Take the band gap of EuC₄O₄ to be around 2.64 eV.

The band gap is 2.1 eV in C₄H₁₉Cs₁₉Hg₇N₄Se₁₉, against 2.0 eV in Ni(CN)₂.

What is the band gap of C₂₆H₁₆? It is around 1.4 eV.

KC₃ is a metal ($E_g$ = 0 eV).

V₂AsC is metallic, so its band gap is 0 eV.

How wide is the band gap in mercury(II) bromide? It's 3.6 eV.

How wide is the band gap in Cs3(Sb0.43Bi0.57)2Br9? It's about 2.11 eV.

It takes around 2.1 eV to lift an electron across the band gap of CsSnBr2.01Cl0.99.

How wide is the band gap in tetracesium lead hexabromide (Cs₄PbBr₆)? It's 3.9 eV.